Experimental results

## Ba0.75Sr0.25TiO3 (P4mm)
Measured results
static permittivity: 2080

## Al2O3 (R-3c, in the basal plane, 300 K)
Measured results
static permittivity: 9.4